Table 9. Band gap of some solids
Material	E_g (eV)
Mn0.47Zn0.53SiN2	3.8
Cr2N	0